Reported measurements

| formula | unit cell, measured |
|---|---|
| Hf2InC (P63/mmc, powder) | a = 3.309 Å, c = 14.723 Å |